Ce is a metal (Eg = 0 eV). What is the band gap of CsCe2CuSe4? It is 1.55 eV. CeIr3 is a metal (Eg = 0 eV). Another example is CeTmS3, with a band gap of around 1.3 eV.